Cu2Sn0.5Si0.5S3 is a semiconductor whose bandgap is 1.4 eV. The conduction band of C22H18NPCuI lies 2.3 eV above its valence band. The bandgap is 1.4 eV in Ca3Cu2O4Cl2, against 0.89 eV in Cu0.55Ag0.4InTe2.